Experimental results

Measurements on CuB2O4 (I-42d) yield a Néel temperature of 21 K. By experiment, one obtains for CoRh2O4 (Fd-3m, of the Co moments, by heat capacity, on a polycrystal, for Co) a Néel temperature of 25.7 K. Measurements on TbCo2Si2 (I4/mmm, of the Tb moments, from the DC magnetic susceptibility, for Tb) yield a Néel temperature of 45 K. By experiment, one obtains for YbPd2Sn (Fm-3m, by neutron diffraction, on a polycrystal) a Néel temperature of 0.28 K.